CeN
Bandgap: 0 eV

SrMg3SiN4
Bandgap: 3.9 eV

NaNO2
Bandgap: 3.14 eV

ZnGa2GeN4
Bandgap: 3.02 eV

Mn2As4H32S16N8
Bandgap: 2.31 eV

Y4AlSiNO8
Bandgap: 4.56 eV

Li2SrMn2N2
Bandgap: 0 eV

(NH4)2PtI6
Bandgap: 1.36 eV

Sr3.00N0.92O0.060Sb1.00
Bandgap: 1.15 eV

Cd2NF
Bandgap: 2.48 eV